| Material | E_g (eV) |
|---|---|
| CsH₃(SeO₃)₂ | 4.77 |
| CsTi0.5W1.5O6 | 3.5 |
| CsPb2Cl3.57Br1.43 | 4.1 |
| CsZnGdTe₃ | 2.12 |